Table 1. Band gap of some solids
Material	E_g (eV)
Y2NiMnO6	1.68
Re2Y	0